SrLa₄Ti₄O₁₅ is a wide-gap material whose band gap is 3.82 eV. The accepted value for the band gap of scandium(III) oxide is 6.0 eV. Ytterbium manganite has a band gap of 1.35 eV. Another example is cobalt titanium trioxide (CoTiO₃), with a band gap of 2.25 eV. Pb₂Ge(SeO₃)₄ has a band gap of approximately 4.1 eV. Thulium orthovanadate is characterized by a band gap of 3.7 eV.